Tristrontium aluminate has a wider band gap (6.3 eV) than TaCuS₃ (1.24 eV).